Tl₂Hg₃S₄
Band-gap energy: 2.05 eV

Tl₂Ge₂S₅
Band-gap energy: 2.6 eV

TlErP₂Se₆
Band-gap energy: 2.13 eV

Tl₃SbS₃
Band-gap energy: 1.8 eV